Table 1. Band gap of some solids
Material	E_g (eV)
scandium nickel borocarbide (ScNi₂B₂C)	0
boron carbide	2.09
lithium tetraborate (Li₂B₄O₇)	10.1
diboron trisulfide	3.7
Sr₂Mg(BO₃)₂	7.21
Pd₅B₂	0